- SbAs (R3m, in the basal plane, 295 K): resistivity (lab-measured) 80 μΩ cm
- TiN (Fm-3m, film, 54.4 nm, rocksalt, 300 K): resistivity (lab-measured) 15.9 μΩ cm
- Li2ZnSi (P63/mmc, 300 K): resistivity (lab-measured) 118 μΩ cm
- Ca2Cu6P5 (I4/mmm, roughly, at room temperature, by a four-probe method, on a polycrystal): resistivity (lab-measured) 9 μΩ cm
- RhGe (P213, 300 K): resistivity (lab-measured) 150 μΩ cm